| Crystal | $E_g$ (eV) |
|---|---|
| Bi0.5Na0.5TiO3 | 3.3 |
| Bi2Te2Se | 0.3 |
| Sr3.00N0.97O0.050Bi1.060 | 0.89 |
| Bi6Fe2Ti3O18 | 2.5 |
| La0.92Bi1.08S3 | 0.98 |
| LaOBiS2 | 1.0 |
| bismuth silicon oxide (Bi12SiO20) | 3.25 |
| Cd2BiVO6 | 2.78 |
| BaBiBS4 | 2.34 |
| silver bismuthate | 0.87 |